Gap
- EuV₂BiO₈: 2.64 eV
- VAl(TeO₄)₂: 2.9 eV
- Zn₃V₂TeO₁₀: 2.96 eV
- Ti0.875V0.125O2: 2.59 eV